For PbBi0.4Sb1.6Te4, E_g = 0.16 eV.

Pb₁₀Ag₃Sb₁₁S₂₈ (E_g = 1.39 eV) is a semiconductor.

U₃Sb₄Rh₃ is a metal, with no bandgap.

With a bandgap of approximately 2.05 eV, Cs(SbS₂)₂ is a semiconductor.

The accepted value for the bandgap of Li₃Sb (hexagonal) is about 1.0 eV.

Zinc antimonate (ZnSb₂O₆)'s bandgap is 3.38 eV.